Consider Cd₄P₂Cl₃, which has a band gap of 2.21 eV.

What is the band gap of molybdenum monophosphide (MoP)? It has none, as it is a metal.

For lithium cobalt phosphate (LiCoPO₄), Eg = 4.6 eV.

Te₂P₂O₉ is known to have a band gap of around 4.3 eV.

Cadmium tin diphosphide's band gap is 1.17 eV.

The band gap of SnP₂S₆ (2.3 eV) is narrower than that of Zn₃(PS₄)₂ (3.3 eV).

The band gap of CuGe₂P₃ (0.9 eV) is narrower than that of KEuPSe₄ (1.88 eV).

For EuMn₂P₂, Eg = 0.68 eV.